Laboratory data

## BaTiO3 (R3m, film): Out-of-plane pseudocubic lattice spacing of the BaTiO3 layers in a (001) BaTiO3/BaZrO3 superlattice of period 11 nm (nominally 60% BaZrO3 by thickness) at room temperature; shorter than bulk BaTiO3's a = 3.992 A because the layers are stretched in plane
Measured results
value: 3.86 A

## In2O3 (Ia-3, powder): Mean first-shell Sn-O bond length around Sn substituting for In, averaged over both cation sites, at 2.9 cation % Sn in air-annealed In2O3 (In-O in the same sample is 2.182 A)
Measured results
value: 2.08 A

## AlF3 (R-3c, powder, 295 K): Hexagonal lattice constant c of α-AlF3 compressed to 1.4 GPa, down from 12.4456 Å at ambient pressure
Measured results
value: 12.418 A

## SbSeI (Pnma, Pnam setting): Spacing of the (040) planes in the Pnam setting (a quarter of the longest axis, c in Pnma) when 75% of the Se in SbSeI is replaced with S; down from 2.606 A in pure SbSeI in the same study (2.536 A in SbSI)
Measured results
value: 2.555 A

## In2O3 (Ia-3, film): Distance from Mo substituting for In in In2O3 (about 1% of cations) to its second shell of six In atoms, shorter than the host's In-In distance of 3.87 Å
Measured results
value: 3.82 A

## LaMnPO (P4/nmm, powder): Lattice constant c of tetragonal LaMnPO under a pressure of 14 GPa, down from 8.84341 A at zero pressure
Measured results
value: 8.3482 A

## AlNi3 (Pm-3m, polycrystal, 20 K): Mo-Al second-shell distance (6 Al) around Mo in Ni3Al with 2 at.% Mo, by EXAFS at 20 K, uncertain by 0.02 A. Mo was found on the Al site, not the Ni site
Measured results
value: 3.58 A

## Ag2Te (P21/c, powder): Lattice constant c of the P21/c cell (beta 123.13 degrees) under 2.2 GPa of hydrostatic compression; it shrinks with pressure
Measured results
value: 8.8827 A

## MoO3 (Pnma): Lattice constant a (in the layer) of the metastable high-pressure P21/m phase MoO3-II, whose layers stack aaa; the matching in-layer axis of ordinary Pnma alpha-MoO3 (aba stacking) is 3.963 A
Measured results
value: 3.954 A

## Bi2Pt (Pa-3, powder, 293 K): Lattice constant a (hexagonal axes) of the trigonal P31m polymorph of PtBi2, as against a = 6.702 A for the cubic Pa-3 form
Measured results
value: 6.5731 A

## CaMoO4 (I41/a): Lattice constant c of scheelite CaMoO4 under a hydrostatic pressure of 1.30 GPa, down from 11.425 A at ambient pressure
Measured results
value: 11.365 A

## ReB2 (P63/mmc, powder, 298 K): Lattice constant a under a quasi-hydrostatic pressure of 41.8 GPa at 25 degC, with some differential stress possible (2.8991 A at ambient pressure)
Measured results
value: 2.7954 A